AuGa2 is a metallic conductor, and has no band gap. Rb2Au2I6's band gap is 1.11 eV. BaAu2S2 exhibits a band gap of around 2.49 eV. Ce3Sb4Au3 possesses a band gap of 0.07 eV.